Values from experiment

composition, source, value [eV]
"In (I4/mmm): Migration enthalpy of a single vacancy in indium metal (barrier to a vacancy jump, positive; self-diffusion activation enthalpy minus vacancy formation enthalpy; uncertainty 0.04 eV)", experimental, 0.27
"ZnGeN2 (Pna21, film): Band-gap bowing parameter b for Sn replacing Ge across ZnGe(1-x)Sn(x)N2, x = 0 to 1, with Eg = (1-x)Eg(ZnGeN2) + x Eg(ZnSnN2) - b x(1-x); positive b puts the gap below the straight line. The optical gap falls from 3.1 eV (x = 0) to 2.0 eV (x = 1)", experimental, 0.29
"InCuS2 (I-42d): Measured optical bowing parameter b of the lowest gap of CuIn(S1-xTex)2, Te replacing S, in Eg(x) = (1-x)Eg(CuInS2) + x Eg(CuInTe2) - b x(1-x); positive b means the gap lies below the linear interpolation", experimental, 1.02
"La2Fe2S2O3 (I4/mmm, polycrystal): Activation energy gap from resistivity (ln rho against 1/T) of the real Mott insulator, whose Fe moments order antiferromagnetically on cooling; an approximate transport value, not an optical gap or a change on ordering", experimental, 0.24
"CdS (P63mc): Binding energy of an exciton to an isolated Te atom on a S site in CdS (positive means below the free exciton), from a no-phonon energy of 2.36 +/- 0.05 eV inferred from the measured emission band; dilute Te", experimental, 0.22
Al2O3 (R-3c): Height of the acceptor level of dilute Ni on the Al site (Ni3+/Ni2+) above the valence-band top of corundum (positive means inside the gap); a thermal level from high-temperature conductivity and emf analysed with large-polaron holes (with small polarons it would be 2.57 eV less the hole's hopping enthalpy), experimental, 2.46
"NiO (R-3m, nanostructure): Optical (Tauc) band gap of NiO nanoparticles doped with a nominal 3% V (by weight, added as V2O5); lower by 0.06 eV than the 3.65 eV of undoped particles", experimental, 3.59
"GaSe (P63/mmc): Hole-trap level attributed to the first charge state (0/-1) of the Ga vacancy, as a thermal activation energy measured upward from the valence band maximum, in electron-irradiated GaSe", experimental, 0.23
"BaSnO3 (Pm-3m, film): Increase of the optical band gap (Burstein-Moss shift from conduction-band filling) when 4% of the Ba in BaSnO3 is replaced by La; doped minus undoped film, positive means a wider optical gap", experimental, 0.18
"GaAs (F-43m, zincblende): band gap bowing b, sign as printed, nitrogen up to about 3%", experimental, -19
"InCuTe2 (I-42d, 80 K): Band-gap bowing parameter of CuIn1-xAlxTe2 at 80 K: the x^2 coefficient of Eg = 1.00 + 0.74x + 0.44x^2 eV over Al fraction x = 0 to 1 (positive: the gap lies below the straight line between CuInTe2 and CuAlTe2)", experimental, 0.44
"Li9S3N (Pm-3m, powder): Activation energy of Li-ion conduction in nominally stoichiometric Li9S3N (Arrhenius fit of impedance data), which the authors set beside the barrier for Li-vacancy migration; a transport barrier, not a vacancy formation energy", experimental, 0.52